Nb₂B₅ has no bandgap: it is a metal.

Another example is GAB (GdAl₃(BO₃)₄), with a bandgap of 7.08 eV.